Experimental results

- NaBrO3 (P213, powder, at 589 nm): refractive index (measured) 1.611
- LiH (Fm-3m): refractive index (measured) 1.9
- NH4H2PO4 (I-42d, at 546 nm, along c, 293 K): refractive index (measured) 1.4808
- BaTiS3 (P63/mmc, in the basal plane): refractive index (measured) 2.61
- CaSO4 (Cmcm, powder, at 589 nm, greatest principal value): refractive index (measured) 1.614
- ZrS2O12H8 (Fddd, powder, at 589 nm, middle principal value): refractive index (measured) 1.646
- Cs2CoCl4 (Pnma, powder, at 589 nm, greatest principal value): refractive index (measured) 1.596
- Tl2ZnS2O14H12 (P21/c, powder, at 589 nm, least principal value): refractive index (measured) 1.592